BaDy2Te4 (Pnma, 153 K) | experimental | unit cell a = 13.657 Å, b = 4.452 Å, c = 16.146 Å
Sr2LaTa3O11 (Immm) | experimental | unit cell a = 3.965 Å, b = 5.632 Å, c = 20.874 Å, 13.71 Å³ per atom
CuInO2 (R-3m, 3-layer polytype, powder) | experimental | unit cell a = 3.29 Å, c = 17.39 Å
BaFe2(PO4)2 (R-3, powder) | experimental | unit cell a = 4.87 Å, c = 23.36 Å
ReH4C3N2Cl4 (Pbcn, 223 K) | experimental | unit cell a = 6.428 Å, b = 15.937 Å, c = 15.592 Å, 14.26 Å³ per atom
K8HfMo6O24 (P21/c) | experimental | unit cell 17.63 Å³ per atom
KPH3O3F (P21/c) | experimental | unit cell 12.70 Å³ per atom
Ni2Mn1.6In0.4 (P4/mmm, tetragonal L1_0, 300 K) | experimental | unit cell a = 3.862 Å, c = 3.468 Å
C14H10NO2 (C2/c, 123 K) | experimental | unit cell 9.51 Å³ per atom
LaCrO3 (Pnma, polycrystal, 295 K) | experimental | unit cell a = 5.476 Å, b = 7.765 Å, c = 5.517 Å
C7H7N2O3 (P-1, 150 K) | experimental | unit cell 9.58 Å³ per atom
C5H2Cl2NO (C2/c, 173 K) | experimental | unit cell 13.57 Å³ per atom
DyIO (P4/nmm) | experimental | unit cell a = 3.936 Å, c = 9.183 Å
FeIr4 (Fm-3m) | experimental | unit cell a = 3.807 Å
RbKPdC2 (P-3m1) | experimental | unit cell a = 5.245 Å, c = 5.285 Å
H2C2N (Pna21, 260 K) | experimental | unit cell a = 11.687 Å, b = 9.497 Å, c = 3.799 Å, 10.54 Å³ per atom